Table 7. Bandgap of some solids
Material	$E_g$ (eV)
Cu2ZnGeS4 (orthorhombic)	2.1
copper (Cu)	0